Band-gap energy
- TaGe1.5Si0.5: 0 eV
- Zn0.9Ge0.9Ga0.2N2: 3.05 eV
- Tl2HgGeSe4: 1.28 eV
- CeTiGe: 0 eV